Table 6. Bandgap of some solids
Material	$E_g$ (eV)
NaSn0.5Fe0.5S2	1.5
GdFeO3	2.21
CeFe9Si4	0
FeNb2O6	2.08
Fe2GeS4	1.36
BaFe2S3	0.16
PtFe	0
UFe4P12	0.05
KFeS2	0.35
FeGeU	0